formula	highest zone-centre phonon (experimental) [cm⁻¹]
AgReO4 (I41/a, powder)	943
GaV4S8 (F-43m, cubic lacunar spinel, 100 K)	443.1
Sn (I41/amd, beta-Sn, body-centred tetragonal, 300 K)	125.1
YMnO3 (Pnma, powder)	617.3
Rb3CrO8 (I-42m, powder)	916
MnSi (P213, 17 K)	452
NaH2N (Fddd, powder, 295 K)	3261
Ni3S4 (Fd-3m)	375
DyFeO3 (Pnma, powder, 80 K)	639.4
Cs2NaYF6 (Fm-3m)	468
SrMoO4 (I41/a)	888
CaIr0.5Pt0.5O3 (Cmcm)	692
LiAgC2 (P-6m2)	1962
KBH4 (Fm-3m, powder, 295 K)	2312
C12H10N3O6V (P21/c)	3336
KCl (Fm-3m)	145.4